FeGa2.724Al0.276 possesses a band gap of about 0.42 eV. TaFeSb exhibits a band gap of 0.53 eV. SrFe2P2 has no band gap: it is a metal. Fe3Si5Y2 has a band gap of 0 eV. It is a metal.